Measured properties

Experiments find that DyV2BiO8 (I41/amd, diffuse reflectance) has a band gap of 2.66 eV. Experiment gives AgInO2 (R-3m, 3-layer polytype, powder, diffuse reflectance) a band gap of 2.05 eV. Experiments find that AlAs0.572Sb0.428 (F-43m, film, Room-temperature photoresponse of a p-i-n diode) has a band gap of 1.64 eV. Experiments find that CuGa0.3Al0.7O2 (Pna21, optical) has a band gap of 2.1 eV. Experiment gives BaTiS3 (P63/mmc, lowest absorption edge in polarised infrared transmission) a band gap of 0.35 eV. Experiment gives Cs2SnI5Br (Fm-3m, optical absorption edge) a band gap of 1.38 eV. Experiments find that Zn2SiO4 (R-3, nanostructure, UV-Vis absorption edge) has a band gap of 5.27 eV. Experiments find that HgCr2Se4 (Fd-3m, optical absorption edge, 295 K) has a band gap of 0.8 eV. Experiments find that V2O3 (C2/c, film, monoclinic antiferromagnetic insulator, ellipsometry and reflectance, 100 K) has a band gap of 0.5 eV. Experiments find that Gd2InSbO7 (Fd-3m, powder, cubic pyrochlore, UV-visible absorption) has a band gap of 2.9 eV. Experiment gives LaCuOSe (P4/nmm) a band gap of 2.82 eV. Experiments find that PtSb2 (Pa-3, 295 K) has a band gap of 0.07 eV.